Forbidden gap
- HfS1.2Se0.8: 1.66 eV
- FeSe2: 0.9 eV
- AgGaSe2: 1.8 eV
- KGaGeSe4: 2.32 eV
- GaV4Se8: 0.17 eV
- Nb3Se12I: 0.2 eV